The valence and conduction bands of Na2H3C3N3O4 are separated by 5.06 eV. Another example is C30H38N2O2S2, with a band gap of around 2.52 eV. The band gap is 2.47 eV in SiHO0.14, against 2.02 eV in C18H42Bi2I9N3.